The gap of Cr7C3 is 0 eV, as it is metallic.

TbCrO3 is a wide-gap material whose gap is 3.27 eV.